With a forbidden gap of 0.43 eV, Ag8GeTe6 is a narrow-gap material.

SrPtGe3 is a metallic conductor, and has no forbidden gap.

What is the forbidden gap of Ge38Sb8I8? It is 1.16 eV.

What is the forbidden gap of LaNi2Ge2? It has none, as it is a metal.